For Tl₂TeI₆, the gap is 1.47 eV. The gap in AgGaTe₂ amounts to 1.32 eV.